Values from experiment

compound & method & unit cell \\
\hline
Mg0.62Ni1.38SiO4 (Pnma, 295 K) & experiment & a = 10.161 Å \\
Cu6H15C6S5N (P-1, 293 K) & experiment & 12.21 Å³ per atom \\
C26H16O2Se2 (P21/c) & experiment & b = 16.002 Å \\
Sm3InN (Pm-3m) & experiment & a = 4.908 Å, 23.64 Å³ per atom \\
YAlO3 (Pnma) & experiment & a = 5.33 Å, b = 7.37 Å, c = 5.18 Å \\
RbPO2F2 (Pnma) & experiment & a = 8.165 Å, b = 6.464 Å, c = 7.786 Å, 17.12 Å³ per atom \\
Sn0.828In0.124Pd3.048 (Pm-3m) & experiment & a = 3.98 Å \\
BaSn2H2O4 (P21) & experiment & 16.62 Å³ per atom \\
LuCuB5O10 (Iba2) & experiment & a = 6.184 Å, b = 8.458 Å, c = 12.609 Å, 9.70 Å³ per atom \\
CeCdAsO (P4/nmm) & experiment & c = 9.171 Å \\
NdCo2Si2 (I4/mmm) & experiment & a = 3.96 Å, c = 9.91 Å, 15.54 Å³ per atom \\
C2H7O2N3 (P-1, 293 K) & experiment & 7.98 Å³ per atom \\
SiAs (C2/m) & experiment & b = 3.668 Å, c = 9.529 Å \\
Sr2ZnGe2S6O (P-421m, 293 K) & experiment & a = 9.431 Å, c = 6.184 Å, 22.92 Å³ per atom \\
SmRuAsO (P4/nmm, powder, ZrCuSiAs type, tetragonal, 300 K) & experiment & a = 4.052 Å, c = 8.194 Å \\
CuCrSnS4 (Fd-3m) & experiment & a = 10.175 Å \\